Measured properties

Task: give the experimental result for TaIrTe4 (Pmn21, orthorhombic).
Answer: unit cell a = 3.8 Å

Task: give the experimental result for Y(MnSn)6 (P6/mmm).
Answer: unit cell a = 5.54 Å, c = 9.01 Å

Task: give the experimental result for Ti (P6/mmm, 5.7 K).
Answer: unit cell a = 4.61 Å, c = 2.82 Å

Q: What unit cell has been measured for Er3Cu4Sn4 (Immm, powder)?
A: a = 4.41 Å, b = 6.9 Å, c = 14.53 Å.